ZnMoO4 is known to have a band gap of 3.22 eV. Cu2ZnSn0.3Ge0.7S4 and ZnEuGeS4 have band gaps of 1.98 and 2.26 eV, respectively. What is the band gap of Zn3(PS4)2? It is 3.3 eV. Eg(Zn2TiO4) = 3.44 eV. The band gap of Sr(ZnGe)2 is 0 eV, as it is metallic.